{"formula": "K2NbCuS4 (Fddd)", "source": "measured", "unit cell": "a = 5.585 Å, b = 13.132 Å, c = 23.126 Å, 26.50 Å³ per atom"}
{"formula": "NdMnSbO (P4/nmm, powder, 293 K)", "source": "measured", "unit cell": "c = 9.471 Å"}